Bi₁₂GeO₂₀
Band gap: 3.25 eV

Sr0.95Ti0.995Cu0.005O3
Band gap: 3.3 eV

Sr₃MgSi₂O₈
Band gap: 5.96 eV

NbO₂F
Band gap: 3.2 eV